Values from experiment

TaS2 (P63/mmc, for the 4f7/2 line, counted from the Fermi level, by x-ray photoemission, on a single crystal, for Ta) | measured | core-level binding energy 22.76 eV
NiS (P63/mmc, for the 2p3/2 line, counted from the Fermi level, at room temperature, by x-ray photoemission, on a polycrystal, for Ni) | measured | core-level binding energy 853.4 eV